How wide is the band gap in GaAs0.25Sb0.75? It's 0.68 eV. Pb9Sb8S21 has a 1.5 eV band gap. Mg3Sb1.4Bi0.6 is a narrow-gap material. Its band gap is 0.27 eV. K3Sb (α) has a wider band gap (1.1 eV) than zinc tin antimonide (ZnSnSb2) (0.4 eV). The conduction band of Cs3Bi0.96Sb1.04Br9 lies 2.47 eV above its valence band.